Values from experiment

composition, source, unit cell
"Fe2SiO4 (Pnma, powder, 300 K)", measured, b = 6.091 Å
"CuC8N14H6 (P21/c, 293 K)", measured, 10.39 Å³ per atom
RbSb3Se5 (P21/c), measured, 29.61 Å³ per atom
Ni3B2O6 (Pnnm), measured, "a = 4.459 Å, b = 5.396 Å, c = 8.297 Å, 9.07 Å³ per atom"
C5Cl3MnO5Sn (P21/c), measured, "a = 14.1 Å, b = 13.38 Å, c = 13.27 Å"
"Zn4B6O13 (I-43m, 260 K)", measured, "a = 7.475 Å, 9.08 Å³ per atom"
"(NH4)3VO8 (I-42m, powder)", measured, "a = 6.977 Å, c = 8.211 Å"
"BaYFeO4 (Pnma, 295 K)", measured, "a = 13.145 Å, b = 5.695 Å, c = 10.248 Å, 13.70 Å³ per atom"
LiCl (Fm-3m), measured, "a = 5.143 Å, 17.00 Å³ per atom"
"Rb8Ga5H15 (Fd-3, 298 K)", measured, "a = 16.763 Å, 21.03 Å³ per atom"
"BaTbF6 (Cmme, 293 K)", measured, "a = 7.761 Å, b = 11.513 Å, c = 5.523 Å, 15.42 Å³ per atom"
Pt0.394Ru0.606 (Fm-3m), measured, a = 3.849 Å
"TbAu3Al7 (R-3c, 295 K)", measured, a = 8.033 Å
"C10H5ClO3 (P-1, 100 K)", measured, 11.05 Å³ per atom
CoTa1.2Nb0.8O6 (P42/mnm), measured, "a = 4.739 Å, c = 9.164 Å"
Mg0.99Co0.01MoO4 (C2/m), measured, "a = 10.279 Å, b = 9.292 Å, c = 7.029 Å"
ErRh6Ge4 (P-6m2), measured, c = 3.786 Å
Sr11Os4O24 (C2/c), measured, 14.42 Å³ per atom
"MnV2O4 (I41/a, powder, tetragonal distorted spinel, 6 K)", measured, "a = 6.056 Å, c = 8.473 Å"
"ErH7C6O8 (P21/c, 296 K)", measured, 10.64 Å³ per atom
Co3Sn1.8In0.2S2 (R-3m), measured, "a = 5.357 Å, c = 13.218 Å"
"PH16PdC5N2ClO4 (P-1, 100 K)", measured, 9.53 Å³ per atom
"C6H8O3N2 (C2/c, 120 K)", measured, 9.15 Å³ per atom
MnSbPd (F-43m), measured, "a = 6.231 Å, 20.16 Å³ per atom"
"La3InFeS7 (P63, 173 K)", measured, "a = 10.128 Å, c = 6.286 Å, 23.27 Å³ per atom"
"Zn0.74Fe0.18Mg0.08Al2O4 (Fd-3m, doped, normal spinel)", measured, a = 8.098 Å
CaPdIn2 (Cmcm), measured, "a = 4.444 Å, b = 10.38 Å, c = 7.813 Å"
LiCo0.95Al0.05O2 (R-3m), measured, "a = 2.812 Å, c = 14.07 Å"
Sb2Pt (Pa-3), measured, "a = 6.441 Å, 22.27 Å³ per atom"
VSb2O5 (C2/c), measured, "a = 18.03 Å, b = 4.8 Å, c = 5.497 Å"
La2MgGeO6 (R3), measured, "a = 5.513 Å, c = 13.329 Å"
"TiO (C2/m, polycrystal)", measured, a = 9.342 Å